The bandgap in SrScCuS3 amounts to about 2.24 eV. The conduction band of PdS lies around 1.6 eV above its valence band. The conduction band of LiLa3GeS7 lies about 3.02 eV above its valence band. The bandgap is 2.43 eV in Ag3PS4, against 1.2 eV in RhAsS. BaHf0.64Zr0.36S3 exhibits a bandgap of approximately 1.96 eV. Pd3Ag2S has no bandgap: it is a metal. KThCuS3 has a 2.95 eV bandgap. For HgTlS2, the bandgap is approximately 1.28 eV. The bandgap in HfS1.66Se0.34 amounts to approximately 1.73 eV.